PbSe (Fm-3m, powder, 298 K): Compression of rock-salt PbSe under hydrostatic pressure: zero-pressure bulk modulus K0 = -V dP/dV from a third-order Birch-Murnaghan fit of cell volume over 0-5.2 GPa at 298 K (V0 = 230.14 A^3 per cell, K' fitted) by measurement -> value 47.9 GPa
MnS2 (Pa-3): Pressure at which pyrite MnS2 changes structure on compression (pyrite is the stable form below it), interpreted in 1985 as a transition to low-spin marcasite (Pnnm). The quoting paper instead finds a disordered phase above 11.85 GPa that anneals to arsenopyrite type (P21/c), a Mn-dimerised distortion of marcasite by measurement -> value 11 GPa
Ag2Te (P21/c, powder): Hydrostatic pressure at which the ambient P21/c structure first transforms at room temperature, to a phase assigned as a second P21/c form; an orthorhombic phase follows at 2.8 GPa by measurement -> value 2.4 GPa
La3Ni2O7 (Cmcm, bilayer Ruddlesden-Popper, Amam to Fmmm): Amam to Fmmm structural transition by measurement -> value 15 GPa
MnB2 (P6/mmm): Approximate pressure at which the electrical resistance of compressed MnB2 shows a transition with no change of crystal structure (the authors attribute it to delocalisation of the Mn 3d electrons) by measurement -> value 19.3 GPa
BN (R3m): Elastic constant C33 of BN in the P63/mmc structure (hBN, AA' stacking) at room temperature; the value of that phase itself, not a difference from R3m by measurement -> value 27 GPa
ZrSiO4 (I41/amd, 296 K): Resistance of the cell volume to hydrostatic pressure, the isothermal bulk modulus -V dP/dV at zero pressure, from a third-order Birch-Murnaghan fit up to 8.47 GPa at room temperature (V0 = 261.08 Å^3, K' = 4.76) by measurement -> value 224.9 GPa
BiNi0.5Ti0.5O3 (Pna21, powder, orthorhombic perovskite): second isostructural transition (Bi shift) by measurement -> value 15 GPa
In2Se3 (R3m, powder): Zero-pressure bulk modulus B0 = -V dP/dV of R3m α-In2Se3, from a Birch-Murnaghan fit (V0 = 407.9 A^3) to cell volume against pressure up to the transition near 0.8 GPa by measurement -> value 31 GPa
BiI3 (R-3, trigonal layered R-3 to orthorhombic Cmcm): R-3 to Cmcm on compression by measurement -> value 5.5 GPa
InTe (Fm-3m, powder): Pressure of the second structural transition of InTe on compression, following a first at 6 GPa. The abstract does not name the phases; the step matches the known change from rocksalt to CsCl type (Pm-3m) by measurement -> value 14 GPa
HgSe (F-43m, powder): Pressure at which the cinnabar phase first appears on compressing zinc blende HgSe with 30.2% of its Se replaced by S (the onset pressure itself, not a shift from pure HgSe) by measurement -> value 0.97 GPa
CrO2 (P42/mnm, powder): Pressure at which rutile CrO2 (P42/mnm) transforms on compression to the orthorhombic CaCl2-type phase (Pnnm); uncertainty 3 GPa. The transition appears second order, with no measurable volume jump, and Pnnm is the phase found above this pressure by measurement -> value 12 GPa
BaLiF3 (Pm-3m): Bulk modulus B0 = -V dP/dV at zero pressure, from the shrinking of the cubic cell under pressure (the phase stays stable up to about 50 GPa) by measurement -> value 75.9 GPa
Li2S (Fm-3m): Pressure at which cubic antifluorite Li2S transforms reversibly to the orthorhombic anticotunnite (Pnma) phase under compression (approximate) by measurement -> value 13 GPa
SiO2 (P3121, 873 K): Elastic constant C44 of quartz after heating changes it from trigonal alpha (P3121/P3221) to hexagonal beta (P6222/P6422), at 600 °C. An absolute value, not a difference; down from 58.5 GPa in the same crystal as alpha-quartz at 19 °C by measurement -> value 36.2 GPa
YBa2Cu4O8 (Cmmm, orthorhombic Cmmm to collapsed orthorhombic): Cmmm to collapsed orthorhombic (Imm2), approximate by measurement -> value 10 GPa
ReB2 (P63/mmc): Resistance of the cell volume to hydrostatic pressure, -V dP/dV at zero pressure (bulk modulus), from an equation of state with pressure derivative 4.3 fitted to the hydrostatic component of compression extracted from radial diffraction up to 74 GPa by measurement -> value 366 GPa
KBe2BO3F2 (R32, powder, 295 K): Zero-pressure bulk modulus of the R-3c polymorph of KBe2BO3F2, from a second-order Birch-Murnaghan fit up to about 10 GPa at room temperature; the R32 phase measured in the same work has 32(1) GPa, the same within error by measurement -> value 31 GPa
Ti2CS (P63/mmc, powder): Bulk modulus at zero pressure, -V dP/dV (positive: the cell volume shrinks under pressure), from a Birch-Murnaghan fit of cell volume against pressure up to 47 GPa at room temperature; uncertainty 3 GPa by measurement -> value 191 GPa
Pb (Fm-3m, 295 K): Approximate pressure of the fcc to hcp transition of Pb under quasi-hydrostatic compression at room temperature by measurement -> value 14 GPa
TaN (P-6m2, powder): Zero-pressure bulk modulus B0 = -V dP/dV of WC-type TaN, from a third-order Birch-Murnaghan fit to the unit-cell volume under compression up to 41 GPa (positive: the volume shrinks with pressure; the a axis shrinks more than the c axis) by measurement -> value 369 GPa
BaClF (P4/nmm, powder): Zero-pressure linear modulus along a, -a dP/da (positive: a shrinks under hydrostatic pressure), from a Murnaghan-type fit to room-temperature a(P) up to about 21 GPa by measurement -> value 132 GPa
Zr (P63/mmc, polycrystal): Resistance of the cell volume of cold-rolled hcp Zr to hydrostatic pressure, -V dP/dV at zero pressure (bulk modulus; positive: the cell shrinks), from a third-order Birch-Murnaghan fit with V0 = 46.652 A^3 and pressure derivative 2.03 by measurement -> value 100.26 GPa